The bandgap is 1.88 eV for Ag2BaSnS4, 1.53 eV for SnS0.8Se1.2, 3.6 eV for SnO2 and 2.06 eV for Cs2SnP2Se6.